With a band gap of 0.24 eV, Ca2Os2O7 is a narrow-gap material.

AlOs is metallic, so its band gap is 0 eV.

Ca2NiOsO6 possesses a band gap of approximately 0.33 eV.

Be5Os is a metallic conductor, and has no band gap.